Tl₄GeSe₄ (E_g = 1.6 eV) is a semiconductor.

For CaTl₃, the band gap is zero.

It takes 3.2 eV to lift an electron across the band gap of thallium monochloride.

CsTl0.9Cl3 is a semiconductor whose band gap is 2.5 eV.